Band gap
- ZnS₂: 2.7 eV
- Y₂O₂S: 4.7 eV
- Cu1.10Ga1.09Ge0.91S4: 2.49 eV
- LaOBiS₂: 1.0 eV